EuFe2P2 is a metal, with no gap. Triiron silicide is a metal (E_g = 0 eV). The valence and conduction bands of NaFe(WO4)2 are separated by about 2.3 eV. The conduction band of CeFe4P12 lies 0.13 eV above its valence band. The gap of Fe5SiB2 is 0 eV, as it is metallic. The accepted value for the gap of PbFe0.5Nb0.5O3 is 2.67 eV.